E_g(TbCrO3) = 3.27 eV. The energy gap in CrVO4 amounts to around 2.6 eV.